Reported measurements

RbGaBP2HO9 (P21/c, 295 K) | experimental | unit cell 12.10 Å³ per atom
UCu2Si2 (I4/mmm) | experimental | unit cell a = 3.981 Å, c = 9.939 Å, 15.75 Å³ per atom
Co0.48Pt0.52 (Fm-3m) | experimental | unit cell a = 3.782 Å
EuHI (P4/nmm, powder) | experimental | unit cell a = 4.294 Å
RbPH2O4 (Fdd2) | experimental | unit cell a = 10.672 Å, b = 10.8 Å, c = 7.242 Å, 13.04 Å³ per atom
Re2Cl5O4 (P1) | experimental | unit cell 22.82 Å³ per atom
AuGa2 (Fm-3m, 4.2 K) | experimental | unit cell a = 6.055 Å
NaNbCl6 (P21/c, powder) | experimental | unit cell a = 6.411 Å, b = 6.911 Å, c = 19.13 Å
Ag2PbO2 (C2/c) | experimental | unit cell 17.34 Å³ per atom
BaRe2H2O9 (P-1, 292 K) | experimental | unit cell 15.02 Å³ per atom
Na0.71Mg2.05Al4.62Si1.16Fe0.26O12 (P63/m, hexagonal NAL, 300 K) | experimental | unit cell a = 8.762 Å, c = 2.779 Å
LiNiPO4 (Pnma, powder) | experimental | unit cell a = 10.033 Å, b = 5.857 Å, c = 4.679 Å
KRb2InF6 (Fm-3m, 298 K) | experimental | unit cell a = 9.091 Å, 18.78 Å³ per atom
YbF3 (Pnma, orthorhombic beta-YF3 type, Pnma setting, 293 K) | experimental | unit cell a = 6.217 Å, b = 6.785 Å, c = 4.432 Å
Cs2Ag0.6Na0.4FeCl6 (Fm-3m, 295 K) | experimental | unit cell a = 10.3 Å
Cd0.96Al0.04Cr2Se3.88 (Fd-3m) | experimental | unit cell a = 10.738 Å